Table 4. Gap of some solids
Material	Eg (eV)
Sn7Ru3	0
RuBe2	0
RuS2	1.3
Tl3AsS4	1.8
GeS	1.65
Pb19As26S58	1.59
Sn3Se5S	1.41
AgGaS2	2.7
Ce6Si4S17	2.56
CuAlS2	3.5